The conduction band of PbHfO3 lies around 3.4 eV above its valence band. The bandgap in PbGa4S7 amounts to 3.08 eV. Ag5Pb2O6 has no bandgap: it is a metal. The valence and conduction bands of Pb14As6S23 are separated by approximately 1.38 eV.